Table 9. Bandgap of some solids
Material	E_g (eV)
EuH₂	1.85
MgSn(OH)₆	4.09